Some typical values of the band-gap energy are 3.55 eV for CoGa2O4 and 1.4 eV for AgGa0.5In0.5Se2.